The band gap is 5.2 eV for CsSc(SeO3)2, 5.38 eV for Sr2ScO3F, 0 eV for PtSc, 0 eV for ScCu, 0.23 eV for ScPdSb, 4.18 eV for ScV0.2P0.8O4, 0 eV for Ir4Sc5Si10, 3.09 eV for Ba3Sc2Cu2Se2O5, 3.93 eV for ScCuCa0.05O2 and 0 eV for B12Sc.